Cs2Sn0.25Ti0.75Br6 has a forbidden gap of 1.81 eV. Zr3Sn is a metallic conductor, and has no forbidden gap.